Band gap
- UPt2: 0 eV
- PuPt2: 0 eV
- PtSb2: 0.1 eV
- PuAl2: 0 eV
- PuS: 0.24 eV
- PuP: 0 eV
- PuC: 0 eV
- Pu: 0 eV
- RbH: 4.91 eV
- RbIO3: 4.0 eV